The forbidden gap is 4.85 eV in sodium bromate, against 1.84 eV in antimony selenobromide (SbSeBr). With a forbidden gap of 2.45 eV, Cs3Bi0.8Sb1.2Br9 is a semiconductor. Sb4Br2O5 is a wide-gap material. Its forbidden gap is around 3.4 eV. Indium monobromide (InBr) exhibits a forbidden gap of 2.13 eV. The valence and conduction bands of copper(I) bromide (CuBr) are separated by approximately 2.99 eV. The valence and conduction bands of bismuth selenobromide (BiSeBr) are separated by 1.5 eV. How wide is the forbidden gap in Cs3Bi1.2Sb0.8Br9? It's 2.47 eV. CsPbBr1.2Cl1.8 is a semiconductor with a forbidden gap of 2.65 eV. Take the forbidden gap of CsPb2Cl1.77Br3.23 to be approximately 3.91 eV.